Experimental results

[experimental] RbBr (Fm-3m, from compiled spectroscopic data): Eu2+ absorption energy = 3.16 eV
[experimental] Sr2MgSi2O7 (P-421m): Eu2+ absorption energy = 2.82 eV